| Material | $E_g$ (eV) |
|---|---|
| KAg3Se2 | 1.0 |
| KBiFe2O5 | 1.6 |
| potassium (K) | 0 |
| KB3P2S10 | 3.49 |
| K3Ta2S11 | 2.21 |
| KSrCO3F | 6.36 |
| K3Ta3Si2O13 | 4.1 |
| K4Ce2Ta10O30 | 2.3 |
| K2Mg0.5Zn2.5Se4 | 3.06 |
| KGaGeSe4 | 2.32 |